Consider Ba3SnSb2Se8, which has a band gap of 0.97 eV.

The band gap of Ba3In2O6 is 2.8 eV.